Reported measurements

Researchers measured ZnCr2S4 (Fd-3m, with helical and commensurate orders coexisting, at 2 K, by neutron diffraction, on a powder) and found that its magnetic order is antiferromagnetic.

When YbCrO3 (Pnma, of the Cr moments, in a G-type pattern, by neutron diffraction, at low temperature, for Cr) is measured, the magnetic order is antiferromagnetic.